Laboratory data

## C7H5ClO2 (P-1, 200 K)
Measured results
unit cell: 11.12 Å³ per atom